The bandgap is 3.17 eV for Na₂In₂GeS₆, 1.4 eV for Ba₂BiInSe₅, 2.84 eV for Zn₅In₂S₈ and 1.35 eV for In₂Se₃ (R3m).